For Fe₂Mo₃O₈, the band gap is approximately 1.0 eV.

What is the band gap of MoC0.5? It has none, as it is a metal.